Laboratory data

In2Se3 (P61, 1100 K): Solubility limit of Ga on the In sites of gamma-In2Se3 at 1100 K, given as the lowest In2Se3 content of the single-phase gamma1-(Ga,In)2Se3 solid solution in the Ga2Se3-In2Se3 system (the field spans 55-88 mol% In2Se3, so up to 45% of the In is replaced by Ga) | experimental | value 55 mol% In2Se3